Experiments find that Cu1.96S (P43212) has a unit cell of a = 3.996 Å, c = 11.287 Å.

Experiment gives Ce2In (P63/mmc, powder) a unit cell of a = 5.562 Å, c = 6.911 Å.

Experiment gives TeS7Cl2 (Pnma) a unit cell of a = 9.033 Å, b = 8.817 Å, c = 13.305 Å, 26.49 Å³ per atom.

Experiments find that KLuMo2O8 (Pbcn, 100 K) has a unit cell of a = 5.029 Å, b = 18.252 Å, c = 7.817 Å, 14.95 Å³ per atom.

Experiments find that Pr0.49Sm0.21Ca0.3CoO3 (Pnma, orthorhombic perovskite, Pnma setting) has a unit cell of a = 5.346 Å, b = 7.552 Å, c = 5.35 Å.

Experiment gives MgNi2Sn (Fm-3m) a unit cell of a = 6.097 Å, 14.17 Å³ per atom.

Experiments find that Cr0.58Ta0.42N (Fm-3m, film) has a unit cell of a = 4.26 Å.

Experiments find that Ba1.764H2.529I (P-3m1, 295 K) has a unit cell of a = 4.513 Å, c = 8.083 Å.

Experiments find that TlAsF6 (R-3, powder) has a unit cell of a = 7.55 Å.

Experiment gives BaSrFe4O8 (P-6m2) a unit cell of a = 5.448 Å, c = 8.091 Å, 14.86 Å³ per atom.

Experiment gives BH4C6SeBr3N2 (P21/c, 296 K) a unit cell of 15.22 Å³ per atom.

Experiment gives SmMn7O12 (C2/m, powder, 100 K) a unit cell of b = 7.329 Å.

Experiments find that Dy3FeGaS7 (P63, powder) has a unit cell of a = 9.613 Å, c = 6.087 Å.

Experiment gives Nb3Pt0.7Rh0.3 (Pm-3n) a unit cell of a = 5.149 Å.

Experiment gives Eu(MgAs)2 (P-3m1) a unit cell of a = 4.393 Å, c = 7.321 Å.

Experiments find that DyWClO4 (C2/m) has a unit cell of b = 7.258 Å.

Experiments find that ZnCu2SnS4 (I-4, film) has a unit cell of a = 5.414 Å, c = 10.821 Å.

Experiments find that ZnH10C6N4Cl4 (P21/c, 100 K) has a unit cell of 12.51 Å³ per atom.

Experiments find that NpRh3 (Pm-3m) has a unit cell of a = 4.034 Å, 16.41 Å³ per atom.

Experiment gives Nd4Co2In0.965Ge4 (C2/m, 173 K) a unit cell of a = 15.784 Å, b = 4.303 Å, c = 7.182 Å.

Experiments find that C9H5ClOS (P-1, 130 K) has a unit cell of 11.20 Å³ per atom.

Experiments find that FePt (P4/mmm) has a unit cell of a = 2.724 Å, c = 3.72 Å, 13.80 Å³ per atom.

Experiment gives Ni5Se4Br2O12 (P-1, 293 K) a unit cell of 14.56 Å³ per atom.

Experiments find that NdRhO3 (Pnma, 294 K) has a unit cell of a = 5.752 Å, b = 7.77 Å, c = 5.376 Å, 12.01 Å³ per atom.